| Material | $E_g$ (eV) |
|---|---|
| ScCuCa0.05O2 | 3.93 |
| CaHg | 0 |
| CaFeOS | 1.43 |
| calcium tantalum oxynitride (CaTaO2N) | 2.4 |